Energy gap
- nickel gallium sulfide: 1.5 eV
- Lu2NiMnO6: 1.56 eV
- ZrNi2Ga: 0 eV
- molybdenum nickel boride (Mo2NiB2): 0 eV